The conduction band of Hg₃Te₂UCl₆ lies approximately 2.6 eV above its valence band.

It takes around 4.1 eV to lift an electron across the band gap of CsPb2Cl3.57Br1.43.